Values from experiment

[lab-measured] Br7CsNb3S (P21/c, roughly, for ¹³³Cs, at room temperature, by magic-angle-spinning NMR, on a polycrystal, for Cs): quadrupole coupling = 0.25 MHz
[lab-measured] Tc (P63/mmc, for ⁹⁹Tc, at 293 K, by nuclear magnetic resonance, on a polycrystal, for Tc): quadrupole coupling = 5.716 MHz